Measured properties

[measured] CrO2 (P42/mnm, from Arrott plots of the magnetisation, on an epitaxial film): Curie temperature = 386.5 K
[measured] U3Fe2Ge7 (Cmmm, on a single crystal): Curie temperature = 62 K
[measured] Ga2HoNi (Cmcm, of the Ho moments, by magnetisation, on a polycrystal, for Ho): Curie temperature = 26 K
[measured] Mn5SiC (Cmc21, by magnetic susceptibility, on a powder): Curie temperature = 284 K
[measured] Mn3As2 (C2/m, roughly, by magnetometry and calorimetry, on a powder): Curie temperature = 270 K
[measured] MnAu4 (I4/m, by SQUID magnetometry, on a polycrystal): Curie temperature = 385 K
[measured] Gd3Ni2 (C2/m, of the Gd moments, by magnetisation, on a polycrystal, for Gd): Curie temperature = 147 K
[measured] YbNi5 (P6/mmm, of the Yb moments, by Mössbauer spectroscopy, for Yb): Curie temperature = 0.55 K
[measured] Co2MnAl (Fm-3m): Curie temperature = 726 K
[measured] Co2MnSi (Fm-3m): Curie temperature = 985 K
[measured] MnCr2O4 (Fd-3m, roughly): Curie temperature = 48 K
[measured] CoErSi (Pnma, of the Er moments, for Er): Curie temperature = 5.5 K
[measured] Cu2SO5 (C2/m, by heat capacity): Curie temperature = 20 K
[measured] Co3B (Pnma, on a bulk sample): Curie temperature = 750 K
[measured] Tb5Pd2In4 (Pbam, with antiferromagnetic order at lower temperatures, by magnetic susceptibility, on a polycrystal): Curie temperature = 97 K
[measured] PrFeSi2 (Cmcm, of the Pr moments, for Pr): Curie temperature = 26 K